Rb (Fm-3m, powder, fcc to oC52, 300 K): fcc (Rb-II) to oC52 (Rb-III) | measured | value 13.6 GPa
Sr2CaCu2(BiO4)2 (I4/mmm, powder): Resistance of the cell volume to quasi-hydrostatic pressure: zero-pressure bulk modulus K0 = -V dP/dV (positive means the cell shrinks), from a Vinet fit to cell volumes between ambient pressure and 23 GPa, with K0' = 4.9 | measured | value 70.5 GPa
LuPO4 (I41/amd): Zero-pressure bulk modulus B0 = -V dP/dV of zircon-type LuPO4, from the fall of its cell volume under compression below the 19 GPa transition (uncertainty 4 GPa) | measured | value 184 GPa
IrO2 (P42/mnm, powder, rutile to orthorhombically distorted rutile, 300 K): onset of orthorhombic distortion on compression | measured | value 15 GPa
Cd2Os2O7 (Fd-3m, pyrochlore, 0 K): pressure at which the Neel temperature goes to zero | measured | value 36 GPa
AgInTe2 (I-42d, powder): Zero-pressure bulk modulus of the high-pressure, cation-disordered, rocksalt-like phase of AgInTe2 (indexed as Cmcm, formed from chalcopyrite at 3-4 GPa), from a Birch-Murnaghan fit with B' fixed at 4; the chalcopyrite phase gives 34.01 GPa in the same experiment | measured | value 57.51 GPa
V3O5 (C2/c): Quasi-hydrostatic pressure (not biaxial strain) at which V3O5 at room temperature passes from its charge-ordered insulating form (P2/c) into the poorly metallic I2/c form, from the step in mid-infrared reflectivity. At ambient pressure this transition lies at 428 K, so compression favours the metallic I2/c form | measured | value 6 GPa
Rb (I41/amd, powder, tI4 to oC16, 300 K): tI4 (Rb-V) to oC16 (Rb-VI) | measured | value 48.5 GPa